Another example is LaLuO3, with an energy gap of 5.6 eV. With an energy gap of approximately 1.38 eV, La2Mn2Se2O3 is a semiconductor.